Ba3GeS5
Band gap: 3.0 eV

Cu2CdGeSe4
Band gap: 1.2 eV

Tl2GeTe5
Band gap: 0.17 eV

Na2ZnGe2S6
Band gap: 3.25 eV

GeHfIr
Band gap: 0 eV

Li4CdGe2S7
Band gap: 3.6 eV

Na8Sn2(Ge2S6)2
Band gap: 2.06 eV

Sr3GeOS4
Band gap: 4.1 eV

Li0.2Zn0.8Ge1.2Ga0.8N3
Band gap: 3.16 eV

HfGe2
Band gap: 0 eV